Some typical values of the band gap are 2.44 eV for Cs2SnS14 and 3.0 eV for CsHgBr3.